CaNi3 has a band gap of 0 eV. It is a metal.

The band gap of SrNiSn3 is 0 eV, as it is metallic.

Potassium nickel trifluoride (KNiF3) is an insulator with a band gap of around 6.2 eV.

The valence and conduction bands of Li0.016Ni0.984O are separated by 3.85 eV.

Ni3Mn is a metallic conductor, and has no band gap.

The accepted value for the band gap of zirconium nickel tin is 0.46 eV.

For CeNiGe3, the band gap is zero.

For barium nickel tungstate, the band gap is 3.2 eV.

DyNiSb is known to have a band gap of 0.13 eV.

U3Ni3Sn4 is metallic, so its band gap is 0 eV.